| Material | Band gap (eV) |
|---|---|
| Ti3Co | 0 |
| Ti2CuS4 | 0 |
| PtTi3 | 0 |
| Ti0.95Zr0.05O2 | 2.81 |